Experimental results

| formula | value [at.% Ir], measured |
|---|---|
| Al3Pt2 (P-3m1): Solid solubility of Ir in Al3Pt2: the greatest Ir content, in at.% of all atoms, of the phase's ternary extension in Al-Pt-Ir phase equilibria studied at 810 to 1100 degC. The solid solution runs at approximately constant Al content, so the dissolved Ir replaces Pt rather than Al | 20 |
| AlPt (P213): Solid solubility of Ir in low-temperature (FeSi-type) AlPt: the greatest Ir content, in at.% of all atoms, to which the phase extends with Ir replacing Pt at roughly constant Al content (phase equilibria studied at 810 to 1100 degC) | 10 |